Band gap
- BiSCl: 1.89 eV
- Cs3Sb0.26Bi1.74Cl9: 2.95 eV
- YbV2BiO8: 2.6 eV
- BiPO4 (P21/c): 3.85 eV
- Bi7O5F11: 4.05 eV
- Bi3SbO7: 2.71 eV